Experimental results

formula, source, Young's modulus [GPa]
Gd (P63/mmc), lab-measured, 54.6
SrRuO3 (Pnma), lab-measured, 161
"CrB2 (P6/mmm, 300 K)", lab-measured, 422.5
"VC (Fm-3m, polycrystal)", lab-measured, 430
"UB4 (P4/mbm, polycrystal)", lab-measured, 432.5
"Ga6Te10Pb (P3121, polycrystal, 98% dense, 298 K)", lab-measured, 35.2
TaFe2 (P63/mmc), lab-measured, 282
"BaSnO3 (Pm-3m, powder)", lab-measured, 244
Ti0.23V0.77C (Fm-3m), lab-measured, 441
Al2.9285Ni2.0495Fe0.022 (P-3m1), lab-measured, 227.6
Sc (P63/mmc), lab-measured, 77.6
"Nb2AlC (P63/mmc, polycrystal)", lab-measured, 294
TiC (Fm-3m), lab-measured, 450
Tl (P63/mmc), lab-measured, 15.3
"MoSi2 (I4/mmm, at room temperature)", lab-measured, 440
LuPO4 (I41/amd), lab-measured, 192.1
"HfO2 (P21/c, powder)", lab-measured, 283.6
AlRu (Pm-3m), lab-measured, 267
Ti0.23Nb0.77C (Fm-3m), lab-measured, 517
"SrHfO3 (Pnma, polycrystal)", lab-measured, 219.8
"Dy2O3 (Ia-3, polycrystal)", lab-measured, 169.1
"Mg2Si0.3Sn0.7 (Fm-3m, cubic antifluorite, 300 K)", lab-measured, 85.14
"Cu2Ga0.05Ge0.95Se3 (Imm2, 295 K)", lab-measured, 56.7
Ta0.28Fe0.72 (P63/mmc), lab-measured, 307